Reported measurements

As measured, HfB2O5 (P21/c) is found to have a unit cell of a = 4.385 Å, b = 6.906 Å, c = 8.976 Å.

Mn3GeN (I4/mcm, 295 K) was studied experimentally, and its unit cell equals a = 5.422 Å, c = 8.134 Å.

Pr3Al4Si6 (P-3m1, powder) was studied experimentally, and its unit cell equals a = 4.181 Å, c = 17.979 Å.

LuMgCu4 (F-43m) was studied experimentally, and its unit cell equals a = 7.129 Å.